The energy gap is 2.63 eV in Hg3Te2Cl2, against 2.1 eV in MnCdTe2.

Going from Tl2Hg3Te4 to MnZnTe2, the energy gap rises from 0.9 eV to 2.0 eV.

PbIn6Te10 is a semiconductor whose energy gap is approximately 1.08 eV.

Tantalum tetratelluride is a metal (Eg = 0 eV).